Experimental results

Task: give the experimental result for HoAl3 (R-3m, down to 2 K, by magnetic susceptibility, on an arc-melted polycrystal).
Answer: magnetic order antiferromagnetic

Task: give the experimental result for Nd2ScNbO7 (Fd-3m, pyrochlore, Sc/Nb disordered on B site).
Answer: magnetic order antiferromagnetic

Task: give the experimental result for TbNi4Co (P6/mmm, hexagonal CaCu5-type).
Answer: magnetic order ferromagnetic

Q: What magnetic order has been measured for MnNb3S6 (P6322, at low temperature)?
A: ferromagnetic.

Q: What magnetic order has been measured for CaCu2O3 (Pmmn, at 12 K, by neutron diffraction, on a single crystal)?
A: antiferromagnetic.

Task: give the experimental result for CeC2 (I4/mmm, in a body-centred pattern of the first kind, by neutron diffraction, at low temperature).
Answer: magnetic order antiferromagnetic

Q: What magnetic order has been measured for Nd2Fe2O3Se2 (I4/mmm, powder, tetragonal layered oxyselenide, 1.5 K)?
A: antiferromagnetic.

Task: give the experimental result for RbMoOPO4Cl (P4/nmm, powder, tetragonal, 1.5 K).
Answer: magnetic order antiferromagnetic